formula	heat capacity (lab-measured) [J/(mol K)]
PbSe (Fm-3m, ceramic, rock salt, 295 K)	50
NaBH4 (Fm-3m, 298 K)	87
Cs2O (R-3m, 298.15 K)	76
HoPO4 (I41/amd, 298.15 K)	102
Mn2SiO4 (Pnma, 298.15 K)	130
Pr (P63/mmc, 298.15 K)	27
GaSb (F-43m, 298.15 K)	48
PtS (P42/mmc, 298.15 K)	43